[measured] CdO (Fm-3m, powder): EPR g-factor of the Cr3+ dopant ion in Cr-doped CdO nanopowder (below the free-electron value of 2.002; Cr content not stated in the abstract): value = 1.973 dimensionless (g-factor)